Table 1. Band gap of some solids
Material	E_g (eV)
YCuOSe	2.58
HoMnO3	1.35
K2Fe4O7	1.44
SrTa2O6 (orthorhombic)	4.4